The band gap of Sb2Se1.5Te1.5 is about 0.09 eV. For Hf3SeS5, Eg = 1.73 eV. Copper selenophosphate is characterized by a band gap of 1.35 eV. What is the band gap of zinc indium selenide (ZnIn2Se4)? It is about 1.82 eV.